The valence and conduction bands of Li6PS5I are separated by about 3.91 eV.

Eg(ScV0.4P0.6O4) = 3.61 eV.

P (black) (Eg = 0.3 eV) is a narrow-gap material.

PrOs4P12 is a metallic conductor, and has no band gap.

The conduction band of Cd3PCl3 lies around 2.7 eV above its valence band.

The band gap of Th3P4 (0.43 eV) is narrower than that of RhP2 (1.0 eV).

For Eu(CdP)2, Eg = 1.23 eV.

The valence and conduction bands of Na3InP2 are separated by 1.37 eV.

As0.72P0.28 is a narrow-gap material. Its band gap is around 0.17 eV.